Experimental results

Co2Si (Pnma, nanostructure, 10 K): Surface-induced ferromagnetic moment of Co2Si nanoclusters (particles, not flat films): the largest average moment per Co atom at 10 K among clusters of mean size 0.6 to 29.5 nm, up from nearly zero in the bulk by measurement -> value 0.7 muB per Co atom
Co4N (Pm-3m, film, 300 K): Average ordered moment per Co atom in ferromagnetic Co4N (spins parallel), saturated in 0.5 T at 300 K by measurement -> value 1.73 muB per Co atom
Co (Fm-3m, film): Layer-averaged magnetic moment of Co in Co/Rh (001) multilayers with Rh layers 0 to 4 Å thick (before the first antiferromagnetic coupling peak); it stays at about the bulk value, largely unchanged by the Rh by measurement -> value 1.7 muB per Co atom